Take the forbidden gap of Al1.04In0.96P2 to be about 2.3 eV.

Ag6PS5Br (Eg = 1.95 eV) is a semiconductor.